Measured properties

- LiTaO3 (R3c): Solubility limit of Al replacing Li in LiTaO3 with Li-vacancy compensation: the greatest x in Li(1-3x)Al(x)TaO3 that keeps the LiTaO3 structure, beyond which a second phase forms: value (measured) 0.05 Al atoms per formula unit